For STO (SrTiO3), Eg = 3.2 eV.

Take the bandgap of Ti0.99Cu0.01O2 to be around 3.08 eV.

What is the bandgap of CuTaO3? It is 2.23 eV.

Another example is Lu3NbO7, with a bandgap of 3.8 eV.